Measured properties

Cu2PHO5 (Pnnm, powder) | experimental | highest zone-centre phonon 3470 cm⁻¹